BaScCuS3 is known to have an energy gap of 2.06 eV.

Co2Sc is a metal (E_g = 0 eV).